Take the band gap of Gd2Ti2S2O5 to be 1.88 eV.

The band gap of GdMo6S8 is 0 eV, as it is metallic.

The accepted value for the band gap of Ba2GdInSe5 is 2.24 eV.

LaGdCuO4 (E_g = 1.8 eV) is a semiconductor.